PbTe0.5Se0.35S0.15 is a narrow-gap material with an energy gap of 0.33 eV.

Another example is TlFeSe2, with an energy gap of approximately 0.68 eV.